Sr₂Nb₂O₇ exhibits a band gap of approximately 3.9 eV. Sr₂Ta₂O₇ has a 4.6 eV band gap. The valence and conduction bands of Sr₂WO₅ are separated by approximately 4.0 eV. Take the band gap of SrPbO₃ to be approximately 1.76 eV.